| Compound | Band gap (eV) |
|---|---|
| Tl₂Au₄S₃ | 1.63 |
| BaHf0.45Zr0.55S3 | 1.88 |
| NaInS1.5Se0.5 | 2.89 |
| ZnCaOS | 3.7 |
| Cu₂Tl₂SnS₄ | 1.4 |
| tantalum trisulfide (TaS₃) | 0.14 |